With a band gap of 4.68 eV, Sr2Si5N8 is a wide-gap material. CeCu2Si2 has a band gap of 0 eV. It is a metal. The band gap of FeSi is 0.06 eV. CeAu2Si2 has a band gap of 0 eV. It is a metal.